| Crystal | Band gap (eV) |
|---|---|
| CaAuIn2 | 0 |
| calcium diiodide (CaI2) | 6.0 |
| calcium boride (CaB6) | 1.0 |
| calcium indium sulfide | 1.98 |
| Ca5Ga2Sb6 | 0.43 |
| calcium pyrovanadate | 2.67 |
| CaV2O4 | 0.07 |
| CaCd2P2 | 1.58 |
| CaMnGe2O6 | 3.44 |
| CaFeOS | 1.43 |